Some typical values of the energy gap are 3.61 eV for SrCdSiS4, 1.3 eV for CeYbS3, 4.7 eV for Y2O2S, 4.2 eV for CdAl2S4, 0 eV for CuSSe, 5.5 eV for BeS, 3.1 eV for Na2ZnSnS4, 1.21 eV for GeS0.15Se0.85, 0.82 eV for NaSb and 0.1 eV for PtSb2.